compound & method & transverse speed of sound [km/s] \\
\hline
Mg(HO)2 (P-3m1) & experiment & 3.749 \\
Mg2.99Y0.01Sb1.5Bi0.5 (P-3m1, 96% dense) & experiment & 1.838 \\
Al2SiO5 (P-1, polycrystal, 97.6% dense) & experiment & 5.371 \\
KBr (Fm-3m, at 298 K) & experiment & 1.7 \\